The gap is 7.4 eV for RbBr and 2.26 eV for CsSnCl1.5Br1.5.